Gap
- CoLa3: 0 eV
- LaZnAsO: 1.5 eV
- LaGe: 0 eV
- La3AsS5Br2: 2.83 eV
- LaFS0.25Se0.75: 2.28 eV
- LiLaSiS4: 3.71 eV